Values from experiment

- VO2 (P42/mnm, nanostructure): Temperature of the structural (metal-insulator) transition between rutile VO2, stable above it, and the V-V dimerised monoclinic M1 phase, with 8.5% of the V replaced by Zr (68.6 degC undoped): value (measured) 65.2 degC
- NiS (R3m): Temperature of the structural transition of NiS from R3m millerite (beta, stable below) to the NiAs-type P63/mmc phase (alpha, stable above), at ambient pressure: value (measured) 379 degC
- ZrO2 (P42/nmc): Temperature at which tetragonal ZrO2 starts to turn monoclinic on cooling, with 1 mol% CaO; undoped ZrO2 starts at 1050 degC, so Ca lowers it and keeps the tetragonal phase to lower temperature: value (measured) 1000 degC
- VO2 (P42/mnm, film): Monoclinic-to-rutile (insulator-to-metal) transition temperature on heating of VO2 with 3 at% La replacing V (undoped film: 79.9 degC): value (measured) 76.2 degC
- BaTiO3 (Pm-3m): Ferroelectric Curie temperature (tetragonal to cubic transition, approximate) of BaTiO3 with a nominal 0.5 mol% Nb on the Ti site, lowered from about 125 degC in pure BaTiO3: value (measured) 116 degC
- K3Ta3(BO6)2 (P-62m, powder): Structural ordering temperature with all of the Ta replaced by Nb (x = 1, K3Nb3B2O12): the undistorted hexagonal P-62m structure occurs only above this temperature, the highest of six structural phase transitions: value (measured) 505 degC
- Sn (Fd-3m): Onset temperature on heating of the grey (alpha, diamond) to white (beta) tin transformation in tin alloyed with a nominal 0.5 wt% Cu (0.93 at%; the share dissolved in the lattice was not measured). Pure tin gave 34.4 degC in the same study, so there is no shift within the 1.7 degC error. It is a heating onset, not the equilibrium temperature: value (measured) 36.3 degC
- VO2 (P42/mnm, film): Monoclinic-to-rutile (insulator-to-metal) transition temperature on heating of VO2 with 4 at% La replacing V (undoped film: 79.9 degC): value (measured) 75.9 degC
- Ti (P6/mmm, polycrystal): Temperature up to which metastable omega-Ti survives on heating at ambient pressure before reverting to alpha, in Ti with a nominal 3.3 at.% Co, raised from 180 degC in pure Ti (a kinetic limit that depends on heating rate): value (measured) 415 degC
- Ti3Al (P63/mmc, polycrystal): Temperature below which chemically ordered (D019) Ti3Al saturated with Si (about 1.5 at%) forms peritectoidally from disordered αTi and βTi; it is 1200 °C without Si: value (measured) 1152 degC
- LaTaO4 (P21/c): Temperature of the transition from the nonpolar monoclinic P21/c phase to the polar orthorhombic Cmc21 phase with all La replaced by Ce (isostructural end member CeTaO4, not a partly doped sample); it is higher than the 175 degC quoted for pure LaTaO4: value (measured) 818 degC
- ZnGeP2 (I-42d): Equilibrium order-disorder transition temperature of bulk ZnGeP2, from ordered chalcopyrite (below) to zinc blende with Zn and Ge randomly sharing the cation sites (above): value (measured) 950 degC
- TaNO (P21/c, powder): Approximate temperature at which metastable gamma-TaON (C2/m) converts to the stable P21/c beta-TaON on heating in nitrogen; a kinetic conversion temperature, not an equilibrium transition: value (measured) 900 degC
- ZrO2 (P21/c): Temperature at which monoclinic ZrO2 with 6% of its Zr replaced by Ce finishes turning tetragonal on heating (austenite finish of the martensitic transition, approximate): value (measured) 868 degC
- VO2 (P42/mnm, film): Insulator-to-metal transition temperature (V-V paired monoclinic to rutile) on heating, in a film with on average 3% of V replaced by Ta (40.6 degC on cooling); lowered from 62-66 degC on heating in comparable undoped films: value (measured) 52.7 degC
- AlPt3 (P4/mbm, polycrystal): Temperature of the martensitic transition between low-temperature tetragonal Pt3Al and high-temperature cubic L12 (Pm-3m) Pt3Al, in a slightly Pt-rich alloy with 75.7 at.% Pt; the cubic phase is the stable one above it, and the temperature rises steeply with Pt content: value (measured) 308 degC
- CsCl (Fm-3m): Temperature of the transition between the CsCl-type (Pm-3m) and rock-salt (Fm-3m) phases in CsCl with 2 mol% KCl: lower end of the 440-450 °C range from early thermal analysis. K lowers the transition; the early work put pure CsCl near 455 °C, against an accepted 470 °C: value (measured) 440 degC
- W2C (P-31m, polycrystal): Approximate temperature below which the epsilon-Fe2N type (P-31m) form of W2C decomposes eutectoidally to W and WC, with the orthorhombic zeta-Fe2N type (Pbcn) form appearing as a metastable intermediate: value (measured) 1250 degC
- Ti (P63/mmc): Temperature of the hcp-bcc (alpha-beta) transformation of titanium saturated with yttrium: the eutectoid beta-Ti = alpha-Ti + alpha-Y, with the eutectoid point at 0.4 wt% Y (the temperature itself, not a shift from pure Ti): value (measured) 870 degC
- BaTiO3 (Amm2, powder): Temperature of the ferroelectric rhombohedral to ferroelectric orthorhombic (Amm2) transition with 40% of Ba replaced by Sr; lower than the -80 degC of undoped BaTiO3 in the same study: value (measured) -109 degC
- LiTaO3 (R3c, polycrystal): Ferroelectric Curie temperature of Li(1-3x)Mg(4x)Ta(1-x)O3 at x = 0.035 (0.14 Mg per formula, four Mg replacing three Li and one Ta); it rises with Mg from the roughly 660 °C quoted for undoped stoichiometric LiTaO3: value (measured) 718 degC
- BeO (P42/mnm): Temperature at which the high-temperature phase of BeO (beta, later solved as P42/mnm) reverts to wurtzite BeO on cooling (uncertainty 50 degC): value (measured) 1980 degC
- AlPt3 (P4/mbm, polycrystal): Temperature of the martensitic transition between low-temperature tetragonal Pt3Al and high-temperature cubic L12 (Pm-3m) Pt3Al, in a slightly Al-rich alloy with 74.6 at.% Pt; the cubic phase is the stable one above it, and the temperature rises steeply with Pt content: value (measured) 132 degC
- Ti3Al (P63/mmc, polycrystal): Temperature at which Al-rich D019-ordered Ti3Al, coexisting with TiAl, transforms to disordered hcp alpha: Nb-free reference alloy Ti-42.9Al (at%): value (measured) 1137 degC
- CsCl (Fm-3m): Temperature of the transition between the CsCl-type (Pm-3m) and rock-salt (Fm-3m) phases in CsCl with 14 mol% RbCl, lowered from 470 °C in pure CsCl; the second highest of four disagreeing reports (260-425 °C) on a transition with large hysteresis: value (measured) 375 degC
- BaTiO3 (P4mm, polycrystal): Ferroelectric Curie temperature (tetragonal to cubic) of BaTi1-xZrxO3 with x = 0.027 of the Ti replaced by Zr: value (measured) 124.8 degC
- Pt (Fm-3m, polycrystal): Temperature below which Pt with about 50 at.% Ag forms a chemically ordered phase of alternating Ag and Pt {111} planes (assigned as L1_1, CuPt type); above it the phase gives way to two disordered fcc solid solutions, one Ag-rich and one Pt-rich: value (measured) 803 degC
- ZnCu2SnSe4 (I-4, film): Critical temperature of the Cu-Zn order-disorder transition (above it Cu and Zn are random within the Cu-Zn planes) in kesterite Cu2ZnSn(S,Se)4 with about 8% of the Se replaced by S: value (measured) 195 degC